| Crystal | Energy gap (eV) |
|---|---|
| LaPt₂ | 0 |
| LaAl₂Ge₂ | 0 |
| CdLa₂O₂Se₂ | 3.3 |
| LiLa₃GeS₇ | 3.02 |
| LaNi₂Ge₂ | 0 |
| LaOMnAs | 1.07 |